| Crystal | Bandgap (eV) |
|---|---|
| InGaZn9O12 | 3.02 |
| Ga2S3 | 2.84 |
| Na2Ga2SnS6 | 2.29 |
| CsGaSe3 | 2.17 |
| Ga0.917In0.083As0.079Sb0.921 | 0.62 |
| PuGa3 | 0 |